Another example is Cd2P3Cl, with a band gap of 1.87 eV. The band gap in CdGa2Se4 amounts to about 2.43 eV. For Zn0.05Cd0.95S, the band gap is 2.48 eV. The band gap in Ba2CdTeO6 amounts to around 3.3 eV. CdLa2O2Se2 is characterized by a band gap of around 3.3 eV. Consider Cd0.908Zn0.092Te, which has a band gap of 1.56 eV.